Ba3In2Cu2Se2O5
Band gap: 1.32 eV

MgO
Band gap: 7.8 eV

ZnTiO3
Band gap: 3.1 eV

PbBiO2Br
Band gap: 2.47 eV

Rb0.25WO3
Band gap: 0 eV

Tl2Mn2O7
Band gap: 1.6 eV